Table 9. Band gap of some solids
Material	$E_g$ (eV)
SrCuO2	1.42
strontium pyroniobate	3.9
Ta0.5Hf0.5N0.5O1.5	2.27
lithium metatantalate (LiTaO3)	4.7
SnTaS2	0
BTON	1.8
TaPbS2	0
Ta2PdSe6	0
CsNdTa2O7	4.4
ditantalum silicide	0